Band-gap energy
- KSmGeSe₄: 2.2 eV
- CsHgGdSe₃: 2.54 eV
- lead selenide: 0.27 eV
- barium selenide: 3.7 eV
- Rb₂Ag₂GeSe₄: 1.83 eV
- GaTe0.65Se0.35: 1.8 eV
- cadmium phosphorus triselenide (Cd₂P₂Se₆): 2.28 eV
- Ta₂Se: 0 eV
- GaTe0.6Se0.4: 1.78 eV
- Gd1.05Sc0.95Se3: 1.2 eV